Energy gap
- Y2C2Br2: 0 eV
- BiOBr: 2.75 eV
- Cs2TeBr6: 2.2 eV
- Cs3Bi2Br6.75Cl2.25: 2.67 eV
- Tl2TeBr6: 2.06 eV
- Cd2Hg2Br2S2: 2.41 eV
- BaBrF: 8.3 eV
- Pb3.0SBr1.2I2.8: 2.26 eV
- Cs2AgBr2I: 3.53 eV
- Cs2Sn0.5Ti0.5Br6: 1.82 eV